As measured, C38H22 (P21/c, 173 K) is found to have a unit cell of a = 11.787 Å, b = 5.957 Å, c = 18.334 Å.

As measured, HgCl2 (Pnma) is found to have a unit cell of a = 12.735 Å, b = 5.963 Å, c = 4.325 Å, 27.37 Å³ per atom.

As measured, Zr9Ni11 (I4/m) is found to have a unit cell of a = 9.88 Å, c = 6.61 Å, 16.13 Å³ per atom.

As measured, NiPS3 (C2/m, powder) is found to have a unit cell of a = 5.808 Å, b = 10.095 Å, c = 6.63 Å.

CsCu3O2 (P-3m1) was studied experimentally, and its unit cell equals a = 5.25 Å, c = 5.442 Å, 21.65 Å³ per atom.

As measured, GdFe3(BO3)4 (R32, trigonal huntite type, hexagonal setting, 293 K) is found to have a unit cell of a = 9.52 Å, c = 7.544 Å.

As measured, BaBeF4 (Pnma) is found to have a unit cell of a = 8.859 Å, b = 5.327 Å, c = 7.049 Å, 13.86 Å³ per atom.

As measured, Cs3NaPb4 (Cmcm) is found to have a unit cell of a = 7.267 Å, b = 17.282 Å, c = 11.074 Å, 43.46 Å³ per atom.

H8WN3O3F3 (P-1) was studied experimentally, and its unit cell equals 10.54 Å³ per atom.

As measured, Nb3Te (Pm-3n) is found to have a unit cell of a = 5.261 Å.

BAs (F-43m, zinc blende) was studied experimentally, and its unit cell equals a = 4.778 Å.

As measured, Mn5V2Pb3O16 (P-3m1) is found to have a unit cell of a = 5.754 Å, c = 11.475 Å, 12.65 Å³ per atom.